Au₅Al₂ is a metal, with no band gap.

Yb₂AlSi₂ is a metal, with no band gap.